MnS2
Energy gap: 2.0 eV

Li3SrMnN3
Energy gap: 1.11 eV